Li3Bi has a 0.7 eV band gap. Bi4MoWO12 possesses a band gap of about 2.59 eV. C18H42Bi2I9N3's band gap is 2.02 eV. The accepted value for the band gap of Sr3BiN is around 0.89 eV.